Experiments find that HoCrO4 (I41/amd, powder) has a unit cell of a = 7.119 Å, c = 6.256 Å.

Experiments find that C14H9S (P21/c, 103 K) has a unit cell of 10.23 Å³ per atom.

Experiments find that LuInCu2 (Fm-3m) has a unit cell of a = 6.509 Å, 17.24 Å³ per atom.

Experiments find that WO3 (P21/c) has a unit cell of 13.24 Å³ per atom.

Experiments find that ZnFe2O4 (Fd-3m, powder, 295 K) has a unit cell of a = 8.449 Å.

Experiments find that HgAs2O6 (P-31m, 293 K) has a unit cell of a = 4.85 Å, c = 4.985 Å, 11.28 Å³ per atom.

Experiments find that C8H6N6NiZn (C2/c, 291 K) has a unit cell of 13.96 Å³ per atom.

Experiments find that NaV3H6S2O14 (R-3m, 217 K) has a unit cell of a = 7.278 Å, c = 16.83 Å, 9.90 Å³ per atom.

Experiments find that Ba2InUO6 (Fm-3m) has a unit cell of a = 8.52 Å.

Experiments find that Pr2CuO4 (I4/mmm, powder, 298 K) has a unit cell of a = 3.96 Å, c = 12.236 Å.

Experiment gives Tb4GaSbS9 (Aea2, 293 K) a unit cell of a = 13.53 Å, b = 13.85 Å, c = 14.05 Å, 21.94 Å³ per atom.

Experiments find that BHO2 (P21/c, 295 K) has a unit cell of a = 6.773 Å.

Experiment gives ScSb (Fm-3m) a unit cell of a = 5.859 Å, 25.14 Å³ per atom.

Experiment gives VClO (Pmmn, powder) a unit cell of b = 3.766 Å.

Experiment gives PuCl3 (P63/m) a unit cell of a = 7.38 Å, c = 4.238 Å, 24.99 Å³ per atom.

Experiment gives NiCr2O4 (Fddd, powder, orthorhombic distorted spinel, 10 K) a unit cell of a = 8.181 Å, b = 8.167 Å, c = 8.568 Å.